Bandgap
- MnTa4S8: 0 eV
- Bi2OS2: 0.99 eV
- S: 2.6 eV
- PbSnS3: 1.05 eV
- NaLiZnS2: 3.41 eV
- Cu3AsS3: 1.0 eV